| Crystal | Forbidden gap (eV) |
|---|---|
| CdIn₂Se₄ (α) | 1.51 |
| YbCdSn | 0 |
| cadmium tellurite | 3.9 |
| Cd0.95Be0.05Te | 1.64 |